| compound | saturation moment per atom [μB], experimental |
|---|---|
| Mn2VAl (Fm-3m, polycrystal, 5 K) | 0.4575 |
| Fe2Hf0.6Ti0.4 (P63/mmc, hexagonal MgZn2-type Laves (C14), 5 K) | 0.8464 |